$E_g$(BaPd(IO3)4) = 1.97 eV. What is the band gap of Y3Pd? It has none, as it is a metal. Pd3Te is a metallic conductor, and has no band gap. How wide is the band gap in LaPdBi? It's 0.05 eV. LuPd2Si2 is a metallic conductor, and has no band gap. The accepted value for the band gap of palladium phosphide sulfide (PdPS) is around 1.4 eV. The band gap in potassium palladium(II) chloride amounts to about 1.83 eV. UPdSn is a metal, with no band gap. PdRhO2 is a metal, with no band gap. Bi2Pd(SeO3)4 has a 2.06 eV band gap.